It takes about 1.17 eV to lift an electron across the band gap of cadmium tin diphosphide (CdSnP₂). SnS0.34Se1.66 exhibits a band gap of 1.41 eV. For Li₂ZnSnSe₄, E_g = 2.0 eV. For Li₂CdSnS₄, E_g = 3.26 eV. Tl₂SnS₃ exhibits a band gap of 1.44 eV. For LiSn, the band gap is zero.